With a band gap of 4.64 eV, Ba₂In₂Si₃O₁₀S is a wide-gap material. Ba₃Zr₂S₇ has a 1.28 eV band gap. BaZr0.9999Bi0.0001O3 exhibits a band gap of approximately 4.9 eV. BaGa₂SnSe₆ is known to have a band gap of approximately 1.95 eV. It takes 5.9 eV to lift an electron across the band gap of BaTeH₂(OF₂)₂. The valence and conduction bands of BaBrF are separated by approximately 8.3 eV.